Band gap
- AgGaSiSe₄: 2.63 eV
- Ag₅Zn₈: 0 eV
- Ag0.5In0.5ZnS2: 1.95 eV
- RbZnAgS₂: 2.05 eV
- AgFeSe₂: 0.23 eV
- CsAgPSe₃: 2.55 eV
- CdAg: 0 eV
- AgSbS₂: 1.72 eV
- FeAgO₂: 1.82 eV
- Ba2MnO2Ag1.86Se2: 1.18 eV